Experiments find that SmPd3S4 (Pm-3n, powder) has a unit cell of a = 6.669 Å.
Experiment gives K7SrLu2B15O30 (R32, 296 K) a unit cell of a = 13.021 Å, c = 15.297 Å, 13.61 Å³ per atom.
Experiment gives FeHO2 (Pnma, 273 K) a unit cell of a = 9.951 Å, b = 3.018 Å, c = 4.598 Å, 8.63 Å³ per atom.
Experiments find that Cu2CdGeS4 (Pmn21, powder) has a unit cell of c = 6.301 Å.